| Compound | Eg (eV) |
|---|---|
| Ba₃GeS₅ | 3.0 |
| CaMnGe₂O₆ | 3.44 |
| Ge₃₈Sb₈I₈ | 1.16 |
| Li₂Ga₂GeS₆ | 3.51 |
| La₄Ge₃S₆O₆ | 3.67 |
| V₃Ge₂ | 0 |